MnCu2GeSe4 is known to have a band gap of around 1.48 eV. Co2GeO4 possesses a band gap of 3.16 eV.